## Kr (Fm-3m, 295 K): Slope of the cubic lattice constant of fcc krypton with pressure, da/dP, at room temperature and about 0.5-2 GPa under dynamic loading (negative means it shrinks on compression)
Lab-measured results
value: -0.24 A/GPa

## CeRhAs (Pnma, powder, 250 K): change of lattice constant b with hydrostatic pressure, up to 2.5 GPa
Lab-measured results
value: 0.0036 A/GPa

## MnBi (P63/mmc, powder, 295 K): Slope of the hexagonal lattice constant a with hydrostatic pressure, da/dP, at room temperature over the first few GPa (negative: a shrinks on compression)
Lab-measured results
value: -0.013 A/GPa

## MnBi (P63/mmc, powder, 295 K): Slope of the hexagonal lattice constant c with hydrostatic pressure, dc/dP, at room temperature over the first few GPa (negative: c shrinks on compression, faster than a, so c/a falls)
Lab-measured results
value: -0.043 A/GPa